Band gap
- CeORuP: 0 eV
- Cr5Ru3: 0 eV
- YRuO3: 0.07 eV
- RuGe: 0.15 eV
- LuB2Ru3: 0 eV
- ruthenium diarsenide: 0.8 eV